Values from experiment

As measured, Tm2Ge2O7 (P41212) is found to have a unit cell of a = 6.76 Å.

CaSi2N2O2 (P21) was studied experimentally, and its unit cell equals 12.2 Å³ per atom.

As measured, Sn (Fd-3m, diamond cubic (alpha)) is found to have a unit cell of a = 6.49 Å.

Sr4PtO6 (R-3c) was studied experimentally, and its unit cell equals a = 9.75 Å, c = 11.88 Å, 14.8 Å³ per atom.

YFeCo (Fd-3m) was studied experimentally, and its unit cell equals a = 7.31 Å.

Eu2PI (R-3m) was studied experimentally, and its unit cell equals a = 4.45 Å, c = 23.13 Å, 33.0 Å³ per atom.

As measured, Eu3Cu8Sn4 (P63mc, 293 K) is found to have a unit cell of a = 9.25 Å, c = 7.8 Å, 19.3 Å³ per atom.

La3NiGaS7 (P63, powder) was studied experimentally, and its unit cell equals a = 10.12 Å, c = 6.02 Å.

YMnO3 (Pnma, film, 64 nm, (010) face) was studied experimentally, and its unit cell equals a = 5.76 Å, b = 7.39 Å, c = 5.26 Å.

As measured, RbGaS2 (C2/c, powder) is found to have a unit cell of a = 10.49 Å, b = 10.48 Å, c = 15.43 Å.

CdH4C4N6O2 (P21/c, 293 K) was studied experimentally, and its unit cell equals 11.5 Å³ per atom.

Gd0.5Y0.5VO4 (I41/amd) was studied experimentally, and its unit cell equals a = 7.14 Å, c = 6.31 Å.

As measured, CaFe2As2 (I4/mmm, tetragonal ThCr2Si2-type, 300 K) is found to have a unit cell of a = 3.89 Å, c = 11.76 Å.

As measured, CeCuTeO (P4/nmm, 153 K) is found to have a unit cell of a = 4.15 Å.

ThTeSO7 (P21/c, 100 K) was studied experimentally, and its unit cell equals 13.9 Å³ per atom.

BaGe (Cmcm) was studied experimentally, and its unit cell equals a = 5.06 Å, b = 11.95 Å, c = 4.3 Å.

As measured, PH12C6N3 (R3m, 100 K) is found to have a unit cell of a = 9.49 Å, c = 6.96 Å, 8.2 Å³ per atom.

Ce2PtIn8 (P4/mmm, tetragonal Ho2CoGa8 type) was studied experimentally, and its unit cell equals a = 4.69 Å, c = 12.15 Å.

As measured, NaLi2N (Cmmm) is found to have a unit cell of a = 3.7 Å, b = 6.37 Å, c = 4.6 Å, 13.5 Å³ per atom.

As measured, CdSeO3 (P21/c, 298 K) is found to have a unit cell of 15.4 Å³ per atom.

LiU4P3O20 (P21/c) was studied experimentally, and its unit cell equals 14.7 Å³ per atom.

As measured, CoHgSb2H18C6Se5N4 (P-1, 296 K) is found to have a unit cell of 12.5 Å³ per atom.

As measured, YbSnRh (P-62m) is found to have a unit cell of a = 7.53 Å, c = 3.67 Å, 20.0 Å³ per atom.

CuGaO2 (R-3m, 3-layer polytype, powder) was studied experimentally, and its unit cell equals a = 2.97 Å, c = 17.17 Å.

As measured, Pu3Pd4 (R-3) is found to have a unit cell of a = 13.34 Å, c = 5.74 Å, 21.1 Å³ per atom.

As measured, CsMgPH12O10 (P63mc, 293 K) is found to have a unit cell of a = 6.88 Å, c = 11.92 Å, 9.8 Å³ per atom.

As measured, Co2NbAl (Fm-3m) is found to have a unit cell of a = 5.93 Å.

TmVO4 (I41/amd, powder) was studied experimentally, and its unit cell equals a = 7.07 Å, c = 6.26 Å.

As measured, Sc0.8Nb0.2Fe2 (P63/mmc, 300 K) is found to have a unit cell of a = 4.95 Å, c = 8.09 Å.

As measured, TiP2H4O9 (P21/c) is found to have a unit cell of 10.2 Å³ per atom.

As measured, Ca4YB3O10 (Cm, powder, 295 K) is found to have a unit cell of a = 8.07 Å, b = 16.01 Å, c = 3.53 Å.

As measured, CeMnPO (P4/nmm) is found to have a unit cell of a = 4.02 Å, c = 8.74 Å.